Ca₂Sb₂O₂S₃ is a semiconductor with a band gap of 2.36 eV.

Cs₂ZnGe₃S₈ ($E_g$ = 3.32 eV) is a wide-gap material.